RbTiPO5
Band gap: 3.35 eV

FeP4
Band gap: 0.32 eV